Sb₂Se₃ is a semiconductor with a band gap of around 1.2 eV. E_g(GaAs0.25Sb0.75) = 0.68 eV. It takes 0.53 eV to lift an electron across the band gap of TaFeSb. Another example is Yb(MnSb)₂, with a band gap of 0.4 eV. Cs₃Sb₂Cl₉ has a band gap of 3.0 eV. ErPdSb possesses a band gap of approximately 0.28 eV.